As measured, C7H9NO2S (P1, 295 K) is found to have a unit cell of 10.14 Å³ per atom.
AlTlF4 (P4/mmm) was studied experimentally, and its unit cell equals a = 3.659 Å, c = 6.438 Å, 14.36 Å³ per atom.